The bandgap of chromium monoboride is 0 eV, as it is metallic.

Cobalt chromite is a semiconductor with a bandgap of approximately 2.5 eV.

How wide is the bandgap in Ba₂Cr₄GeSe₁₀? It's about 0.64 eV.

What is the bandgap of lanthanum chromium triantimonide? It has none, as it is a metal.